What is the energy gap of Na6CdS4? It is approximately 2.92 eV.

AgZnPS4 is known to have an energy gap of 2.76 eV.

The valence and conduction bands of MnSb2S4 are separated by 1.0 eV.

Going from mercury chromium sulfide to Y4Si3S12, the energy gap rises from 1.4 eV to 2.5 eV.

Eg(TlS2) = 1.4 eV.